Lanthanum tantalum oxynitride (LaTaON2) and lanthanum(III) chloride (LaCl3) have band gaps of 2.0 and 7.0 eV, respectively.